| Compound | $E_g$ (eV) |
|---|---|
| Na₂MnGe₂Se₆ | 1.93 |
| Pb0.97Ge0.03Se | 0.25 |
| Cd₂P₂Se₆ | 2.28 |
| La₂Mn₂Se₂O₃ | 1.38 |
| Cu₇GeSe₅I | 1.37 |
| K₄GeSe₄ | 2.46 |
| Nd₂Se₃ | 1.6 |
| CuGaS1.5Se0.5 | 2.29 |
| PbSeO₄ | 4.3 |
| MnCu₂GeSe₄ | 1.48 |